| Crystal | $E_g$ (eV) |
|---|---|
| Ag3AuSe2 | 0.9 |
| YGeAu | 0 |
| Au5Sn | 0 |
| AgTe4Au | 0 |